| Material | Band gap (eV) |
|---|---|
| LaMgZn₂ | 0 |
| LaSbSe₂O | 1.0 |
| LiLaMgWO₆ | 3.7 |
| La₃Ru₈B₆ | 0 |